Measured properties

Experiment gives NaAgC2N2 (C2/c) a unit cell of 17.61 Å³ per atom. Experiment gives C16H26FeSe2Si2 (P-1, 200 K) a unit cell of 10.76 Å³ per atom. Experiments find that ZnMoO4 (P2/c, powder) has a unit cell of a = 4.699 Å, b = 5.749 Å, c = 4.904 Å. Experiment gives Ce2Ni7P4 (Pmn21, 293 K) a unit cell of a = 3.777 Å, b = 9.223 Å, c = 10.413 Å, 13.95 Å³ per atom. Experiments find that NiS2 (Pa-3, powder) has a unit cell of a = 5.688 Å. Experiment gives LaRhGe3 (I4mm, powder, body-centred tetragonal, non-centrosymmetric, 300 K) a unit cell of a = 4.419 Å, c = 10.049 Å. Experiments find that CrBiO3 (C2/c, 130 K) has a unit cell of 11.79 Å³ per atom. Experiment gives KPH2O4 (P21, 293 K) a unit cell of 12.29 Å³ per atom. Experiment gives Sc0.17Ga0.83N (P63mc) a unit cell of c = 5.194 Å. Experiments find that Nb3Rh0.98Pd0.02 (Pm-3n) has a unit cell of a = 5.133 Å. Experiments find that ThV2H4O9 (P-1, 296 K) has a unit cell of 11.82 Å³ per atom. Experiment gives Li3AsO4 (Pmn21, powder) a unit cell of a = 6.276 Å. Experiments find that H8C6NO2F (P41, 150 K) has a unit cell of a = 6.596 Å, c = 13.975 Å, 8.45 Å³ per atom. Experiments find that CeMgPt (P-62m) has a unit cell of a = 7.55 Å, c = 4.138 Å, 22.70 Å³ per atom. Experiment gives NaSbCO2F3 (Cc) a unit cell of 13.81 Å³ per atom. Experiments find that N2H16PdC6O4Cl4 (P-1, 296 K) has a unit cell of 11.65 Å³ per atom.